Take the gap of PbSbO2Br to be 2.67 eV.

Pb9Sb22S42's gap is 1.48 eV.